What is the forbidden gap of Cs2Tl2Cl6? It is about 2.5 eV. CrCl3 has a wider forbidden gap (3.0 eV) than Hg3S2Cl2 (2.56 eV). Cs3Sb1.86Bi0.14Cl9 possesses a forbidden gap of 2.88 eV. The accepted value for the forbidden gap of Ba0.999Eu0.001ClI is 6.26 eV. CsSnCl2.7Br0.3 is a semiconductor. Its forbidden gap is 2.71 eV. BiSbYO4Cl is known to have a forbidden gap of 2.35 eV. Cs2UCl6 exhibits a forbidden gap of 3.17 eV. It takes 1.52 eV to lift an electron across the forbidden gap of Te3Cl2. What is the forbidden gap of CsPbBr2.7Cl0.3? It is approximately 2.36 eV.